The bandgap of AuPb2 is 0 eV, as it is metallic.

The conduction band of SnTe(PbSe)4 lies 0.14 eV above its valence band.